ditellurium iodide
Band gap: 0.69 eV

Bi(SbTe₂)₃
Band gap: 0.17 eV

stannous telluride (SnTe)
Band gap: 0.18 eV

samarium monotelluride (SmTe)
Band gap: 0.63 eV